Laboratory data

[experimental] SmN (Fm-3m): unit cell = a = 5.048 Å, 16.08 Å³ per atom
[experimental] KPH3O4F (P21/c, 150 K): unit cell = 11.80 Å³ per atom